With a band gap of 2.44 eV, Tb4GaSbS9 is a semiconductor. The valence and conduction bands of CuInS0.8Se1.2 are separated by 1.09 eV. With a band gap of 3.1 eV, Ga4SnS7 is a wide-gap material. For CuGaS1.5Se0.5, $E_g$ = 2.29 eV. $E_g$(AgPbSbS3) = 1.5 eV. What is the band gap of HfS1.2Se0.8? It is approximately 1.66 eV.